What is the band gap of CeCoSi? It has none, as it is a metal. VSi₂ has no band gap: it is a metal. YPd₂Si₂ has no band gap: it is a metal. It takes around 7.15 eV to lift an electron across the band gap of Lu₂Si₂O₇.